CdYb2S4 is a semiconductor with a bandgap of 2.5 eV.

The valence and conduction bands of Rb6Ta4S25 are separated by about 2.35 eV.

$E_g$(AsSBr) = 2.5 eV.

Nonacobalt octasulfide (Co9S8) is metallic, so its bandgap is 0 eV.